The band gap is 3.6 eV for Li₄CdGe₂S₇, 1.7 eV for RbHfCuS₃, 2.5 eV for Zn0.07Cd0.93S and 0 eV for TmMo₆S₈.